| Compound | Eg (eV) |
|---|---|
| AlLa3 | 0 |
| CuAl0.5Ga0.5Se2 | 2.21 |
| silver aluminum sulfide (AgAlS2) | 3.13 |
| Y4AlSiNO8 | 4.56 |
| VAl(TeO4)2 | 2.9 |
| sodium beta-alumina | 6.0 |